## Zr5Sn4 (P63/mcm, powder, hexagonal Ti5Ga4-like filled Mn5Si3 type (Ti5Si4 type in paper))
Experimental results
unit cell: a = 8.765 Å

## Na2CoP4H16C2O16 (P21/c, 100 K)
Experimental results
unit cell: 9.30 Å³ per atom

## BH7C4N2O2F2 (P21/c, 120 K)
Experimental results
unit cell: 9.56 Å³ per atom

## NaAlP2O7 (P21/c, powder, monoclinic pyrophosphate, P21/c setting)
Experimental results
unit cell: a = 7.197 Å, b = 7.704 Å, c = 9.314 Å